Reported measurements

[experimental] Sn(PbO2)2 (P42/mbc): Unit-cell volume (4 formula units) of Pb2SnO4 at 2.0 GPa, down from 481.30 A^3 at ambient pressure; at 2.0 GPa the cell is orthorhombically distorted (Pbam): value = 459.55 A^3
[experimental] C22H14 (P-1, powder): Unit-cell volume (two molecules) of pentacene at 4.96 GPa hydrostatic pressure, down from 690.13 A^3 at ambient pressure: value = 554.32 A^3
[experimental] ScVO4 (I41/a, powder): Zero-pressure volume of the scheelite-type cell (4 formula units) with all Sc replaced by Lu (x = 1, LuVO4), up from 256.9 A^3 for scheelite-type ScVO4 (x = 0) in the same study; only the two end members were measured: value = 271.4 A^3
[experimental] LaNbO4 (C2/c, polycrystal, 90% dense): Unit-cell volume (4 formula units) of monoclinic LaNbO4 with 10% of Nb replaced by As, at room temperature (undoped: 332.79 A^3): value = 333.8 A^3
[experimental] ZnCu2SnSe4 (I-4, powder): Change in the tetragonal unit-cell volume (two formula units) of Cu2Zn(Sn,Ge)Se4 as Ge/(Ge+Sn) rises from 0 to 1, linear in Ge content; negative means the cell shrinks: value = -20.03 A^3
[experimental] Cs3Bi2Br9 (P-3m1, powder): Unit-cell volume (one formula unit) of trigonal Cs3Bi2(Br,Cl)9 with about 25% of the Br replaced by Cl; it is smaller than the 544.6 A^3 of pure Cs3Bi2Br9 in the same study: value = 523.9 A^3
[experimental] C22H14 (P-1, powder): Unit-cell volume (two molecules) of pentacene at 9.07 GPa hydrostatic pressure, down from 690.13 A^3 at ambient pressure: value = 520.52 A^3
[experimental] MnHO2 (P21/c): Unit-cell volume (4 formula units) of the Pnma polymorph of MnOOH (groutite); it is larger than the 135.217 A^3 (also 4 formula units) that the same study found for P21/c manganite: value = 139.47 A^3
[experimental] NbPO5 (Pnma, powder, 598.15 K): Unit-cell volume of the orthorhombic Pnma polymorph of NbPO5 at 598 K, for a cell of four formula units (the unchanged phase, as the reference for the denser tetragonal polymorph): value = 398.22 A^3